Tl2Ge2Se5 has a 2.0 eV band gap.

Consider Cu2GeS0.6Se2.4, which has a band gap of 1.07 eV.